According to lab measurements, LaSi2 (I41/amd, film, 295 K) has a resistivity of 24 μΩ cm.

In the laboratory, BaCo2Al9 (P6/mmm, hexagonal BaFe2Al9 type, along c, 300 K) shows a resistivity of 16 μΩ cm.